Fe₂B₂O₅'s bandgap is 3.6 eV. What is the bandgap of ZnFe₂O₄? It is approximately 1.9 eV. FeSi₄P₄ is a semiconductor. Its bandgap is about 1.18 eV. SmFeO₃ is characterized by a bandgap of 2.06 eV.